Reported measurements

compound, source, unit cell
"Yb2O2S (P-3m1, powder)", lab-measured, a = 3.722 Å
"H2C2BrN (P-1, 174 K)", lab-measured, 13.69 Å³ per atom
LaSF (P4/nmm), lab-measured, "a = 4.044 Å, c = 7.004 Å"
"NbSb2 (C2/m, 130 K)", lab-measured, 22.25 Å³ per atom
"W (Im-3m, 298 K)", lab-measured, "a = 3.165 Å, 15.85 Å³ per atom"
"EuFe2As1.68P0.32 (I4/mmm, 300 K)", lab-measured, "a = 3.89 Å, c = 11.93 Å"
"Ge0.896Si0.104O2 (P3221, 295 K)", lab-measured, "a = 4.975 Å, c = 5.606 Å"
Li2GePbS4 (I-42m), lab-measured, "a = 6.522 Å, c = 7.76 Å"
KZr2BiO6 (Pm-3m), lab-measured, a = 4.157 Å
Ba3BAsO3 (P63/mmc), lab-measured, "a = 5.528 Å, c = 13.606 Å, 22.50 Å³ per atom"
"ZnH6C4N3Cl (P21/c, 293 K)", lab-measured, 11.45 Å³ per atom
TiCdO3 (Pna21), lab-measured, "a = 5.417 Å, b = 5.348 Å, c = 7.615 Å, 11.03 Å³ per atom"
"C5H5NIBr (P21/c, 298 K)", lab-measured, 14.97 Å³ per atom
KVO3 (Pbcm), lab-measured, "a = 5.176 Å, b = 10.794 Å, c = 5.68 Å, 15.87 Å³ per atom"
AgH4C2S2N3 (P21/c), lab-measured, b = 23.84 Å
"La0.36Sm0.40Dy0.36Er0.36Y0.52O3 (Ia-3, powder, C-type bixbyite, 300 K)", lab-measured, a = 10.814 Å